The bandgap is 2.48 eV for PbSbO2I, 2.3 eV for SbI3, 5.9 eV for NaI, 3.38 eV for Cs4PbI6, 1.4 eV for CuTeI, 1.55 eV for Sn2SbS1.5Se0.5I3, 4.02 eV for KIO3, 2.1 eV for Fe(IO3)3, 1.47 eV for CsNiI3 and 1.47 eV for Tl2TeI6.